Q: What unit cell has been measured for TaP (I41md, powder, 295 K)?
A: a = 3.318 Å, c = 11.339 Å.

Task: give the experimental result for Mg3Sb2 (P-3m1, powder).
Answer: unit cell a = 4.55 Å, c = 7.22 Å

Q: What unit cell has been measured for Sr2MgReO6 (I4/mmm)?
A: a = 5.571 Å, c = 7.924 Å, 12.30 Å³ per atom.

Q: What unit cell has been measured for C4H5O3N (P21/c, 293 K)?
A: 9.33 Å³ per atom.

Q: What unit cell has been measured for GaSe (P63mc, 4-layer polytype)?
A: a = 3.755 Å, c = 31.99 Å.

Task: give the experimental result for C3H9Br2IS (C2/c, 293 K).
Answer: unit cell a = 15.057 Å, b = 9.757 Å, c = 14.982 Å

Task: give the experimental result for Sb2Te3 (R-3m, powder).
Answer: unit cell a = 4.265 Å, c = 30.444 Å

Q: What unit cell has been measured for LiFePO4F (P-1, powder)?
A: a = 5.296 Å, b = 7.256 Å, c = 5.14 Å.

Task: give the experimental result for CuC32N8F16 (P-1, 120 K).
Answer: unit cell 12.24 Å³ per atom

Task: give the experimental result for CS3NO2F3 (C2/c).
Answer: unit cell 16.74 Å³ per atom

Task: give the experimental result for Dy3Co6Sn5 (Immm, polycrystal).
Answer: unit cell a = 4.303 Å

Task: give the experimental result for Ba4LiTa3O12 (P63mc).
Answer: unit cell a = 5.802 Å, c = 19.085 Å, 13.91 Å³ per atom

Task: give the experimental result for KB9H14 (P21/c, 143 K).
Answer: unit cell 9.40 Å³ per atom

Q: What unit cell has been measured for La0.65Ce0.05Sr0.3Mn0.9Cu0.1O3 (R-3c, ceramic, rhombohedral perovskite, hexagonal setting, 300 K)?
A: a = 5.498 Å, c = 13.345 Å.

Task: give the experimental result for CeCuSe2 (P21/c).
Answer: unit cell 22.62 Å³ per atom

Q: What unit cell has been measured for AsF5 (P63/mmc)?
A: a = 5.771 Å, c = 6.414 Å.

Q: What unit cell has been measured for GaH6C5NCl2 (P-1, 143 K)?
A: 13.29 Å³ per atom.

Q: What unit cell has been measured for SrTiGeO5 (P21/c, powder, 298 K)?
A: a = 6.785 Å.

Q: What unit cell has been measured for HoS (Fm-3m)?
A: a = 5.461 Å, 20.36 Å³ per atom.

Q: What unit cell has been measured for K3VO8 (I-42m, powder)?
A: a = 6.694 Å.

Q: What unit cell has been measured for Tm2CrFeO6 (Pnma, 4 K)?
A: a = 5.533 Å, b = 7.534 Å, c = 5.23 Å.

Task: give the experimental result for WTe2 (Pmn21, powder, orthorhombic Td).
Answer: unit cell c = 14.054 Å

Task: give the experimental result for KSrPS4 (Pnma, 220 K).
Answer: unit cell a = 16.821 Å, b = 6.627 Å, c = 6.559 Å, 26.11 Å³ per atom

Q: What unit cell has been measured for NaSi0.9Ge0.1 (C2/c)?
A: a = 12.19 Å, b = 6.58 Å, c = 11.17 Å.